C8Cs is a metallic conductor, and has no bandgap.

Another example is Cs2SnCl2.68Br3.32, with a bandgap of about 3.55 eV.

CsPbBr2.4Cl0.6 has a 2.41 eV bandgap.

Cs2O has a 2.0 eV bandgap.